CsNiI₃
Band gap: 1.47 eV

tin diiodide
Band gap: 2.4 eV

Cs₂Au₂I₆
Band gap: 1.31 eV

rubidium molybdenyl iodate
Band gap: 3.1 eV

Sb₅O₇I
Band gap: 3.3 eV

iridium(III) iodide (IrI₃)
Band gap: 1.49 eV

Pb3.0SBr2.6I1.5
Band gap: 2.33 eV

CsSnIBr₂
Band gap: 1.65 eV

vanadium(III) iodide (VI₃)
Band gap: 0.7 eV

antimony sulfide iodide (SbSI)
Band gap: 1.84 eV